Measured properties

composition & method & elastic constant C12 [GPa] \\
\hline
Tm (P63/mmc) & experiment & 34 \\
Ni (Fm-3m, 4 K) & experiment & 155 \\